According to lab measurements, C6H3O4N2I (C2/c, 213 K) has a unit cell of 13.21 Å³ per atom.
According to lab measurements, Gd3ReO7 (C2/m, monoclinic polymorph, 300 K) has a unit cell of a = 12.635 Å, b = 5.662 Å, c = 8.585 Å.
In the laboratory, ZnS (P63mc) shows a unit cell of a = 3.823 Å, c = 12.52 Å, 19.81 Å³ per atom.
In the laboratory, Nd2PdGe3 (P6/mmm) shows a unit cell of a = 4.241 Å, c = 4.193 Å.
According to lab measurements, CuWO4 (P-1) has a unit cell of 11.10 Å³ per atom.
According to lab measurements, ScS (Fm-3m) has a unit cell of a = 5.166 Å, 17.23 Å³ per atom.
In the laboratory, Mn2Mo3O8 (P63mc, powder, 298 K) shows a unit cell of a = 5.801 Å, c = 10.273 Å.
In the laboratory, CaPSe3 (P21/c) shows a unit cell of b = 7.519 Å.
In the laboratory, Np2Se5 (P42/nmc, 100 K) shows a unit cell of a = 5.449 Å, c = 10.643 Å, 22.57 Å³ per atom.
In the laboratory, CaHgPb (P63/mmc) shows a unit cell of c = 7.367 Å.
In the laboratory, K3VMo3H4O15 (C2/m, 293 K) shows a unit cell of 13.09 Å³ per atom.
According to lab measurements, Nd2Si2O7 (P212121) has a unit cell of a = 5.394 Å, b = 8.72 Å, c = 12.95 Å, 13.84 Å³ per atom.
According to lab measurements, BNi3 (Pnma, polycrystal, 293 K) has a unit cell of a = 5.222 Å, b = 6.617 Å, c = 4.392 Å.
According to lab measurements, Fe2CuP4O14 (P21/c, 298 K) has a unit cell of 12.65 Å³ per atom.
According to lab measurements, TbSn1.1Ge0.9 (Cmcm, ZrSi2-type orthorhombic, 300 K) has a unit cell of a = 4.269 Å, b = 16.333 Å, c = 4.061 Å.
According to lab measurements, Sm26Ru8In9 (P4/mbm, polycrystal) has a unit cell of c = 16.193 Å.
In the laboratory, H3C2SN (Pnma, 293 K) shows a unit cell of a = 16.566 Å, b = 6.813 Å, c = 8.926 Å, 11.99 Å³ per atom.
According to lab measurements, ZnAl2O4 (Fd-3m, powder, 295 K) has a unit cell of a = 8.089 Å.
According to lab measurements, Zr4Pd2N (Fd-3m, powder) has a unit cell of a = 12.4 Å.
According to lab measurements, Th2Ru6C5 (P4/mbm) has a unit cell of a = 9.113 Å, c = 4.186 Å, 13.37 Å³ per atom.
According to lab measurements, Fe1.02Rh0.98 (Fm-3m, 109 nm, 295 K) has a unit cell of a = 3.761 Å.
According to lab measurements, La3Tl (Pm-3m) has a unit cell of a = 5.13 Å, 33.75 Å³ per atom.
In the laboratory, Ba2ErTaO6 (Fm-3m) shows a unit cell of a = 8.422 Å.
According to lab measurements, KAs (P212121) has a unit cell of a = 6.617 Å, b = 6.888 Å, c = 11.973 Å, 34.11 Å³ per atom.
In the laboratory, HfGeSe (P4/nmm) shows a unit cell of a = 3.69 Å, c = 8.2 Å.
In the laboratory, Hg2Ni2F6O (Fd-3m) shows a unit cell of a = 10.326 Å.
In the laboratory, C12H8CdN8S2 (P-1, 173 K) shows a unit cell of 12.05 Å³ per atom.
In the laboratory, TiO2 (P42/mnm) shows a unit cell of a = 4.594 Å, c = 2.958 Å, 10.40 Å³ per atom.
In the laboratory, ZnSiAg2O4 (Pc) shows a unit cell of 12.98 Å³ per atom.
According to lab measurements, NdH4C6N2O7 (C2/c, 173 K) has a unit cell of 11.82 Å³ per atom.
According to lab measurements, Fe2TeO6 (P42/mnm) has a unit cell of a = 4.606 Å, c = 9.092 Å, 10.71 Å³ per atom.
According to lab measurements, RhNbO4 (P42/mnm) has a unit cell of a = 4.702 Å.